Another example is SnTe, with a band gap of 0.18 eV.

The band gap in Ba8Sn4S15 amounts to 2.31 eV.

EuCu2SnSe4 possesses a band gap of around 1.55 eV.

The band gap of SbSn is 0 eV, as it is metallic.